CeNiSi2 has a forbidden gap of 0 eV. It is a metal.

LaNiSn is a metal, with no forbidden gap.

For Ni5Zr, the forbidden gap is zero.

Ca2NiOsO6 is a narrow-gap material whose forbidden gap is about 0.33 eV.

Consider LiNiO2, which has a forbidden gap of approximately 0.4 eV.

BiNiO3 (Eg = 1.1 eV) is a semiconductor.